MnO2 (β)
Bandgap: 0.26 eV

La3Ir3O11
Bandgap: 0.06 eV